Table 7. Band gap of some solids
Material	E_g (eV)
CuPbAsS3	1.33
Ag2HgSnS4	1.38
CaLa2S4	2.7
Tl2SiS3	2.6
BaZnSnS4	3.25
Rb2TiCu2S4	2.19
MnTa4S8	0
Na2Ga2SiS6	3.93
Cu2MnSnS4	1.59
Ba3Sc2Cu2S2O5	3.27